AlLa is a metal ($E_g$ = 0 eV). BaLa2ZnO5 possesses a band gap of 4.7 eV.